Li₂MgSnSe₄
Gap: 2.62 eV

Cu₂BaSnSe₄
Gap: 1.72 eV

Hg₃AsSe₄I
Gap: 2.13 eV

PbSeO₄
Gap: 4.3 eV

Sr₂Sb₂Se₃O₂
Gap: 1.72 eV

Ag₈SnSe₆
Gap: 0.82 eV